Table 7. Band gap of some solids
Material	Eg (eV)
BeO	10.6
FeBe₂	0
Cd0.97Be0.03Te	1.61
Be₅Os	0
RuBe₂	0
Nb₃Be₂	0
Nb₃Be	0
TaBe₁₂	0
NbBe₁₂	0
BeTe	2.8